Take the band gap of CuGaSe0.75Te1.25 to be about 1.44 eV. It takes 3.85 eV to lift an electron across the band gap of calcium monoselenide (CaSe). Yttrium monoselenide is a metal (Eg = 0 eV). Another example is RbPAuSe₃, with a band gap of approximately 1.95 eV. Eg(NbCu₃Se₄) = 2.14 eV. LaOCuSe is a semiconductor with a band gap of 2.8 eV.